What is the bandgap of EuTe? It is about 2.0 eV. EuO and MgEr₂S₄ have bandgaps of 1.12 and 2.38 eV, respectively. It takes 3.28 eV to lift an electron across the bandgap of ErCrO₃. Er₂S₃ is a semiconductor with a bandgap of about 2.58 eV. The bandgap of Lu0.5Er0.5VO4 is around 3.68 eV. For NaEr(MoO₄)₂, the bandgap is 3.69 eV. For Er, the bandgap is zero. The conduction band of CsZnErSe₃ lies 2.63 eV above its valence band. For ErNi0.96Sb, the bandgap is around 0.1 eV.